Some typical values of the energy gap are 0.4 eV for BiCuTeO, 0 eV for Cu3Pt, 1.21 eV for CuIn3Se5, 0.93 eV for Cu0.75Ag0.2InTe2, 1.42 eV for SrCuO2, 0 eV for copper manganese antimonide (MnCuSb), 1.86 eV for LiCu3TiSe4, 1.95 eV for RbCuTeS3, 1.86 eV for Cu1.96Zn0.99Ge0.28Si0.74Se4 and 3.2 eV for Cu2PHO5.